What is the bandgap of Hg3Se2Br2? It is 2.22 eV.

The bandgap in Hg3Te2UCl6 amounts to around 2.6 eV.

The bandgap of K2Hg3Ge2S8 is 2.7 eV.

What is the bandgap of CsHf0.5W1.5O6? It is 3.5 eV.